SnO2 (P42/mnm, 7 K): Hydrostatic pressure coefficient of the fundamental band gap, dEg/dp (positive: the gap widens under compression) | experimental | value 62 meV/GPa
WS2 (P63/mmc): Hydrostatic pressure coefficient dE/dP of the B exciton (the higher, split-off direct transition at K, not the indirect fundamental gap) of bulk WS2, at room temperature up to about 1.7 GPa; positive means the energy rises with pressure; uncertainty 3 meV/GPa | experimental | value 36 meV/GPa
Cd(GaSe2)2 (I-4, 295 K): Hydrostatic pressure coefficient dEg/dP of the direct band gap of defect-chalcopyrite CdGa2Se4 near zero pressure at room temperature (uncertainty 4 meV/GPa). Positive means the gap widens under compression. The dependence is strongly nonlinear, and the absorption edge stops rising near 8 GPa. This is hydrostatic pressure, not biaxial strain | experimental | value 36 meV/GPa
GaN (P63mc, film): Size of the shift of the excitonic photoluminescence lines per GPa of biaxial stress in the (0001) plane (compression raises the energy, tension lowers it); uncertainty 3 meV/GPa | experimental | value 20 meV/GPa
MgZnO2 (P63mc, nanostructure): Pressure coefficient of the ultraviolet near-band-edge photoluminescence energy of wurtzite Mg0.15Zn0.85O nanocrystallites (15% Mg on the cation sites, not 50%), up to 7 GPa; positive means the emission moves to higher energy on compression (ZnO in the same study: 23.6 meV/GPa) | experimental | value 27.1 meV/GPa
WSe2 (P-6m2, nanostructure, 1 layer, 295 K): Pressure coefficient of the indirect Λ-K interband emission (conduction Λ valley to valence K) of monolayer WSe2 under hydrostatic pressure up to 5.42 GPa at room temperature; negative means a shift to lower energy with pressure; uncertainty ±6 meV/GPa, so consistent with zero | experimental | value -3 meV/GPa
BaFe2As2 (I4/mmm, tetragonal, 300 K): mean Fe phonon energy, in-plane polarization | experimental | value 0.43 meV/GPa
BAs (F-43m): Rate at which the photoluminescence peak assigned to the indirect band gap of BAs falls under hydrostatic pressure (a positive number is a decrease), from 1.73 eV at 0 GPa to 1.62 eV at 19.4 GPa | experimental | value 5.15 meV/GPa